RbPb2Cl2Br3 exhibits a bandgap of 3.62 eV. Rb2PtI6 is a semiconductor whose bandgap is around 1.33 eV. RbSn2Br5's bandgap is about 3.08 eV. Consider RbCuTeS3, which has a bandgap of 1.95 eV. For RbVO3, E_g = 3.1 eV. How wide is the bandgap in Rb3Sb? It's around 1.0 eV.